The band gap of Li₂Nd₂Ti₃O₁₀ is 3.65 eV.

TiGe₂ is a metal ($E_g$ = 0 eV).

It takes approximately 3.1 eV to lift an electron across the band gap of Bi₃TiNbO₉.

It takes around 3.18 eV to lift an electron across the band gap of Ti0.993V0.007O2.